Laboratory data

Experiments find that LiFe2Rh3O8 (F-43m) has a unit cell of a = 8.435 Å.